The band gap of CsGeI3 is 1.6 eV.

Eg(NaAu(IO3)4) = 2.6 eV.

Y2I2C2 has a band gap of 0 eV. It is a metal.

Sn2SbS2I3 has a 1.5 eV band gap.

For NbI5, the band gap is around 1.0 eV.

Rb2TeI6 is known to have a band gap of 1.43 eV.

Another example is SrIBr, with a band gap of 5.7 eV.

BiOBr0.125I0.875 has a band gap of about 1.75 eV.

TlPb2Br3I2 exhibits a band gap of 2.53 eV.

Pb3.0SBr1.2I2.8 has a band gap of around 2.26 eV.